Values from experiment

Q: What highest zone-centre phonon has been measured for GaAs0.725P0.275 (F-43m)?
A: 359.5 cm⁻¹.

Task: give the experimental result for LaMn7O12 (C2/m, powder, 295 K).
Answer: highest zone-centre phonon 644.2 cm⁻¹